Band gap
- Tl3TaS4: 2.6 eV
- PtTl2: 0 eV
- TlPbI3: 2.3 eV
- TlErP2Se6: 2.13 eV
- TlPb2Br0.5I4.5: 2.39 eV
- Tl2Au4S3: 1.63 eV
- TlS: 0.9 eV
- LaTl3: 0 eV
- CsTl0.9Cl3: 2.5 eV
- Tl2S: 1.2 eV